Values from experiment

compound, source, value [GPa]
"Cd3As2 (I41/acd, tetragonal phase I to high-pressure phase V, 300 K): I to V, onset on rising pressure", lab-measured, 2.3
"Sn (I41/amd, beta-Sn, body-centred tetragonal, 300 K): beta-Sn to gamma-Sn (bct), upper limit of beta-Sn Raman signal", lab-measured, 11
"BaF2 (Fm-3m, 300 K): Pressure at which BaF2 (fluorite at ambient pressure, cotunnite above 3.0 GPa) transforms to the hexagonal Ni2In-type P63/mmc phase, on compression at 300 K", lab-measured, 15.5
"GeTe (R3m): Pressure at which the rhombohedral phase turns face-centred cubic with 50% of the Te replaced by Se, up from 4.2 GPa in pure GeTe", lab-measured, 7.7
"Zr (P63/mmc, polycrystal): Linear modulus of the a axis of cold-rolled hcp Zr under hydrostatic pressure, -a dP/da at zero pressure (positive: a shrinks as pressure rises), from a third-order Birch-Murnaghan fit with a0 = 3.2344 A and pressure derivative 2.06", lab-measured, 295.9
"RuPbO3 (Pnma, powder, 295 K): Bulk modulus B0 describing the fall of the cell volume of orthorhombic (Pbnm) PbRuO3 under pressure at room temperature, below the 32 GPa transition (Birch-Murnaghan fit with B' fixed at 4)", lab-measured, 189.8
"Zr (P63/mmc, along a): Linear modulus of the a axis of hcp Zr under hydrostatic pressure, -a dP/da at zero pressure (positive: a shrinks on compression), annealed sample", lab-measured, 264
"Bi2Se3 (R-3m, rhombohedral phase I to monoclinic phase II, 300 K): onset of R-3m to sevenfold C2/m transition, completed just above 10 GPa", lab-measured, 9.5
"GeO2 (P42/mnm, powder): Pressure at which rutile-type GeO2 transforms on compression to the orthorhombic CaCl2-type (Pnnm) phase, a second-order ferroelastic transition; rutile is the stable one below this pressure (uncertainty 0.2 GPa)", lab-measured, 26.7
CoSi2 (Fm-3m): Pressure at which CoSi2 is reported to change from a cubic to an orthorhombic cell on compression, lab-measured, 13
"V (Im-3m, polycrystal, 295 K): Zero-pressure bulk modulus K0 = -V dP/dV of vanadium, from a third-order Birch-Murnaghan fit to room-temperature volumes up to 120 GPa (V0 = 13.91 A^3 per atom, K' = 5.4; the fit spans the bcc phase and its slight rhombohedral distortion above 53 GPa, with no volume jump)", lab-measured, 152
"BaMg(CO3)2 (R-3m, 295 K): Hydrostatic pressure (±0.04 GPa) above which trigonal norsethite transforms to the monoclinic C2/c phase at room temperature, a weakly first-order transition. The starting phase is R-3c, the c-doubled room-temperature superstructure of R-3m", lab-measured, 2.32
"CaFe2As2 (Fmmm, orthorhombic to collapsed tetragonal): transition to collapsed tetragonal phase at low temperature", lab-measured, 0.35
K2S (Fm-3m): Pressure at which compressed antifluorite K2S was found to have transformed to a distorted Ni2In-type structure; no intermediate anticotunnite phase was observed, lab-measured, 6
"Fe (Im-3m, 300 K): Elastic constant C11 of iron after the change from bcc to hcp (epsilon), under 15 GPa of pressure at 300 K; the value for the hcp phase itself, not a difference", lab-measured, 479
"SnS2 (P-3m1, powder, 2H hexagonal): coupled structural-electronic transition, hydrostatic compression", lab-measured, 33.4